How wide is the band gap in Cs3BAs2? It's 1.8 eV.

Another example is BaAlBO3F2, with a band gap of about 7.52 eV.

B4Rh4Tm is metallic, so its band gap is 0 eV.

For Sr2Co(BO3)2, Eg = 3.5 eV.

La3Ru8B6 is a metallic conductor, and has no band gap.

Another example is boron subphosphide, with a band gap of 3.3 eV.